compound	longitudinal speed of sound (measured) [km/s]
Ba0.92Ni4Sb6.7Sn5.3 (Im-3, 99% dense, 295 K)	4.3
LiF (Fm-3m)	7.3